With an energy gap of 3.9 eV, ScCuCa0.03O2 is a wide-gap material.

Cd0.5Ca0.5O possesses an energy gap of 2.83 eV.